The band gap is 4.1 eV for CsPb2Cl3.57Br1.43, 1.07 eV for Cs2ZnGe3Te8, 2.88 eV for Cs3Sb0.48Bi1.52Cl9, 1.4 eV for CsSnI2Br, 3.84 eV for CsDyZnS3, 2.36 eV for CsPbBr2.7Cl0.3, 2.3 eV for CsSn0.28Ge0.72Br3, 2.8 eV for cesium trichlorostannate, 2.42 eV for CsSnBrCl2 and 1.38 eV for Cs2SnI5.28Cl0.72.